It takes about 2.44 eV to lift an electron across the gap of Cs2Sn2S6.

Another example is BaFe2S3, with a gap of approximately 0.16 eV.